Experimental results

compound	value (measured) [at.% Fe]
Nb3Al (Pm-3n, polycrystal, 1723 K): Solubility limit of Fe in A15 Nb3Al at 1723 K, as a percentage of all atoms (in equilibrium with bcc Nb and Nb2Al; the saturated phase has about 78.6 at.% Nb and 19.3 at.% Al; the Fe site was not determined)	2.1